Experimental results

[experimental] CsPb2Br5 (I4/mcm, film, 295 K): thermal conductivity = 0.33 W/(m K)